With a band gap of around 2.79 eV, Zn4In2S7 is a semiconductor. Zn5CdSe6 and Sr2ZnTeO6 have band gaps of 2.43 and 4.14 eV, respectively. The band gap in NdZnAsO amounts to 1.9 eV. Zn2SiO4 has a 5.4 eV band gap. For Ba2La2Zn(WO6)2, the band gap is 3.75 eV. Cu2ZnSn0.3Ge0.7S4 is characterized by a band gap of 1.98 eV. The valence and conduction bands of Zn2InGaO5 are separated by about 3.23 eV. Cd0.877Zn0.123Te has a band gap of 1.58 eV. The band gap of ZnSc2Se4 is about 1.35 eV.